Values from experiment

GaN (F-43m, film): X-ray (002) Bragg angle 2-theta (wavelength 1.540597 A) of zinc-blende GaN doped with about 1.5e19 cm-3 carbon (0.03% of N sites); undoped films of like thickness give 39.921 and 39.924 deg, so the out-of-plane lattice constant shows no measurable change by measurement -> value 39.921 deg